Values from experiment

compound	melting point (measured) [K]
SO3 (P21/c)	306